Sodium bismuthate is a semiconductor whose bandgap is around 2.6 eV. Another example is bismuth dioxide, with a bandgap of approximately 2.0 eV. Going from BiYWO6 to indium borate, the bandgap rises from 2.71 eV to 5.3 eV. The conduction band of ScV0.5P0.5O4 lies about 3.46 eV above its valence band. Eg(zirconium titanate (ZrTiO4)) = 3.65 eV.